For ytterbium manganite, the band gap is 1.35 eV.

For Ca0.95Mn0.05MoO4, E_g = 3.76 eV.

The band gap in AgMnO₂ amounts to 1.43 eV.

E_g(magnesium nickel hydride) = 1.68 eV.